Bandgap
- bismuth cobaltite: 1.7 eV
- BaLa₂Ti₃O₁₀: 3.33 eV
- CuNb₃O₈: 1.3 eV
- yttrium iridate: 0.4 eV